composition & method & core-level binding energy [eV] \\
\hline
Sr3PbO (Pm-3m, for the 4f7/2 line, counted from the Fermi level, by x-ray photoelectron spectroscopy, on a single-crystalline film, for Pb) & experiment & 136.1 \\